Measured properties

Ni (Fm-3m, polycrystal, 5 K): Cr content at which the saturation magnetization of Ni at 5 K, falling linearly with added Cr, extrapolates to zero | experimental | value 12 at.% Cr